Band gap
- U2Pd2In: 0 eV
- KInSnS4: 2.3 eV
- Ca2InN: 0 eV
- CuInS1.2Se0.8: 1.16 eV
- Ga0.5In0.5As: 0.72 eV
- GaInP2: 1.9 eV